As0.72P0.28
Band gap: 0.17 eV

Ba2As2S4.8Se0.2
Band gap: 1.92 eV

Zn3As2
Band gap: 0.93 eV

IrSi3As3
Band gap: 1.2 eV

Tl2Sn(AsS3)2
Band gap: 1.68 eV

As3Pd5
Band gap: 0 eV